Cesium molybdenyl iodate (CsMoO3(IO3)) is known to have a band gap of about 3.1 eV.

The accepted value for the band gap of CsCdAuS2 is 3.06 eV.

CsCdYSe3 possesses a band gap of 2.54 eV.

For Cs3ZnI5, the band gap is 4.33 eV.

CsSnCl0.3Br2.7 has a band gap of 1.87 eV.

Cesium triborate is an insulator. Its band gap is about 7.42 eV.

Consider CsGaS3, which has a band gap of 2.78 eV.

It takes approximately 2.41 eV to lift an electron across the band gap of CsPbBr2.4Cl0.6.

The band gap of CsCdTmTe3 is approximately 2.01 eV.

How wide is the band gap in CsNdTa2O7? It's 4.4 eV.